Sr2Co(BO3)2
Bandgap: 3.5 eV

Sr2ZnGe2O7
Bandgap: 4.31 eV

CsLi0.2W1.8O6
Bandgap: 3.5 eV

Bi2MoO6
Bandgap: 2.7 eV

Y2Ti2O5S2
Bandgap: 1.9 eV

Sr(RuO3)2
Bandgap: 0.4 eV